Li₃CaMnN₃
Band-gap energy: 1.19 eV

LiMgVO₄
Band-gap energy: 3.43 eV